Sr0.95Ti0.95Cu0.05O3 has a 3.27 eV band gap.

For BaTeH₂(OF₂)₂, the band gap is around 5.9 eV.

What is the band gap of MgO? It is about 7.8 eV.

Another example is TeO₃, with a band gap of 3.25 eV.